OsSiZr is a metal (E_g = 0 eV).

NbSiAs is metallic, so its band gap is 0 eV.

Na₈Si₄₆ has no band gap: it is a metal.

The band gap of Zn₂SiO₄ is 5.4 eV.

Si₂Sb₂Te₅ has a band gap of about 0.62 eV.

Another example is Si₄Al₂O₂N₆, with a band gap of 6.2 eV.